Sodium tetratungstate (Eg = 3.1 eV) is a wide-gap material. Pb2WO5 (C2/m) is a wide-gap material. Its band gap is 3.9 eV. BaSrZnWO6 has a 3.5 eV band gap. Consider CsZr0.5W1.5O6, which has a band gap of approximately 3.5 eV. For tungsten hemicarbide (W2C), the band gap is zero. Copper tungstate has a 2.3 eV band gap.